How wide is the band gap in Li2SnS3? It's 2.38 eV. Cs2SnCl2.97Br3.03 (Eg = 3.59 eV) is a wide-gap material.